Values from experiment

[measured] Nb3Sn (Pm-3n, polycrystal): Residual resistivity just above Tc of Nb3Sn containing about 1.0 at% Ni, up from 15 uOhm cm for undoped filaments made the same way (both ±20%); the Ni was added to the Nb core and its lattice site was not determined: value = 32 uOhm cm